## Gd2Be2GeO7 (P-421m, powder, 300 K)
Measured results
unit cell: a = 7.448 Å, c = 4.82 Å

## DyHg2 (P6/mmm)
Measured results
unit cell: a = 4.817 Å, c = 3.474 Å, 23.27 Å³ per atom

## RbPdPS4 (I4/mcm)
Measured results
unit cell: a = 8.295 Å, c = 12.228 Å

## H8C6NO2F (P212121, 150 K)
Measured results
unit cell: a = 6.404 Å, b = 9.196 Å, c = 10.046 Å, 8.22 Å³ per atom

## MgYb2Se4 (Fd-3m, powder, normal spinel)
Measured results
unit cell: a = 11.456 Å

## BaFe1.974Mo0.026As2 (Fmmm, doped, orthorhombic, 30 K)
Measured results
unit cell: b = 5.561 Å, c = 12.955 Å

## GdZn0.95Ga0.05 (Pm-3m, CsCl-type cubic, 300 K)
Measured results
unit cell: a = 3.599 Å

## Sr3In2As4 (Pnnm, 200 K)
Measured results
unit cell: a = 6.936 Å, b = 16.676 Å, c = 4.429 Å

## NdAlGe (I41md, tetragonal LaPtSi type, 173 K)
Measured results
unit cell: a = 4.231 Å, c = 14.636 Å

## GdCoNi4 (P6/mmm)
Measured results
unit cell: a = 4.925 Å, c = 3.97 Å

## K(SnSe2)2 (Cm)
Measured results
unit cell: a = 6.436 Å, b = 18.934 Å, c = 7.417 Å

## C10H10N18O8 (P21/c, 173 K)
Measured results
unit cell: a = 5.214 Å, b = 9.854 Å, c = 17.733 Å